Y2I2C2 has no band gap: it is a metal.

AsI3 is known to have a band gap of around 2.08 eV.

The band gap of C18H42Bi2I9N3 (2.02 eV) is narrower than that of Cs4PbI6 (3.38 eV).

Sn2SbSe2I3 is a semiconductor with a band gap of around 1.22 eV.

Take the band gap of Li6PS5I to be around 3.91 eV.